Hg0.85Mn0.15Se exhibits a band gap of approximately 0.41 eV.

Consider Pb0.6Ge0.4Se, which has a band gap of about 0.4 eV.

NaSbSe2 exhibits a band gap of 1.3 eV.

Cu2CdSnSe4 is a semiconductor with a band gap of around 0.94 eV.

With a band gap of approximately 2.34 eV, Zn0.9Mn0.1Ga2Se4 is a semiconductor.

The conduction band of BaGa2SnSe6 lies 1.95 eV above its valence band.

The band gap of Zn0.12Mn0.88Ga2Se4 is approximately 2.65 eV.

Take the band gap of Cs2MgGe3Se8 to be about 2.04 eV.

E_g(Pb0.91Ge0.09Se) = 0.28 eV.

LaS0.108Se0.892F is a semiconductor whose band gap is 2.23 eV.